The band gap is 4.3 eV in Eu2O3, against 1.85 eV in EuH2. The conduction band of Eu4O4Se3 lies approximately 1.26 eV above its valence band. EuCu2SiS4 ($E_g$ = 2.36 eV) is a semiconductor. The conduction band of Ba1.9Eu0.1MgSi2O7 lies about 6.89 eV above its valence band. For Eu2SiO4, the band gap is about 2.5 eV. CeErS3 is characterized by a band gap of 1.3 eV. LaErS3 is a semiconductor. Its band gap is 1.6 eV. CdEr2S4 ($E_g$ = 1.8 eV) is a semiconductor. What is the band gap of MgEr2S4? It is 2.38 eV.